The band gap in CuNbN2 amounts to 1.3 eV. For C4H10N2O4, Eg = 5.1 eV.